CuTaN2 is a semiconductor whose forbidden gap is about 1.5 eV.

CuCr2Se4 has no forbidden gap: it is a metal.

CuSe2 is a metal, with no forbidden gap.

For CsLiMoO4, E_g = 4.2 eV.